The bandgap of FeP₄ is around 0.32 eV. ZrRuP is metallic, so its bandgap is 0 eV. RbPAuSe₃'s bandgap is approximately 1.95 eV. How wide is the bandgap in TlBiP₂Se₆? It's 1.23 eV. For SrNi₂P₂, the bandgap is zero. The accepted value for the bandgap of Cd₂P₂Se₆ is around 2.28 eV. Yb₂Ni₁₂P₇ has no bandgap: it is a metal. The conduction band of EuMn₂P₂ lies 0.68 eV above its valence band. Take the bandgap of Rb₄Pb(PSe₄)₂ to be about 2.22 eV. The valence and conduction bands of BaGe₇P₁₂ are separated by 1.6 eV.